KEuPSe4
Bandgap: 1.88 eV

Ga0.999Eu0.001N
Bandgap: 3.39 eV

potassium fluoride (KF)
Bandgap: 10.8 eV

cerium fluorosulfide (CeSF)
Bandgap: 2.08 eV